SmPt3Si is a metallic conductor, and has no band gap. It takes around 1.5 eV to lift an electron across the band gap of Sm2Mn3Sb4S12.